It takes around 3.8 eV to lift an electron across the band gap of PbTa4O11.

Sr2Ti0.6Mn0.4O4 is a semiconductor with a band gap of 1.8 eV.

The accepted value for the band gap of Cs2O is 2.0 eV.

The band gap of Pb3Nb2O8 is around 2.72 eV.

Lu0.5Yb0.5VO4 has a 3.66 eV band gap.

CuSeO3 has a wider band gap (3.9 eV) than AgBiO3 (0.87 eV).

It takes 2.58 eV to lift an electron across the band gap of YCuOSe.

YMn2O5 is a semiconductor. Its band gap is 1.21 eV.

What is the band gap of SmTaO4? It is 3.68 eV.